CsBa2SnS4Cl
Forbidden gap: 2.6 eV

Cu2ZnSnS0.92Se3.08
Forbidden gap: 1.19 eV

Cs2HgSn3Se8
Forbidden gap: 1.96 eV

TlSn2I5
Forbidden gap: 2.14 eV